Some typical values of the band-gap energy are 0 eV for La3InO, 0 eV for LaInPt, 0 eV for lanthanum platinum borocarbide (LaPt2B2C) and 1.5 eV for LaZnPO.